NaNbO3 (Pbcm, spectroscopic ellipsometry, 295 K) by measurement -> smallest direct gap 4.5 eV
GaSe (P63/mmc, powder, diffuse reflectance) by measurement -> smallest direct gap 2.0 eV
BaSnO3 (Pm-3m, film, optical transmission) by measurement -> smallest direct gap 3.5 eV
GaP0.987Bi0.013 (F-43m, zinc blende alloy, spectroscopic ellipsometry, 300 K) by measurement -> smallest direct gap 2.5 eV
Al0.092Ga1.908O3 (C2/m, film, generalized ellipsometry) by measurement -> smallest direct gap 5.2 eV
SnO (P4/nmm, film, spectroscopic ellipsometry) by measurement -> smallest direct gap 2.7 eV
Ga1.96Fe0.04O3 (C2/m, film, optical transmission) by measurement -> smallest direct gap 4.7 eV
Ga2O3 (R-3c, film, alpha (corundum, rhombohedral), generalized spectroscopic ellipsometry, in the basal plane, 300 K) by measurement -> smallest direct gap 5.5 eV